Band gap
- Cs2Sn2S6: 2.44 eV
- CaSnN2: 2.3 eV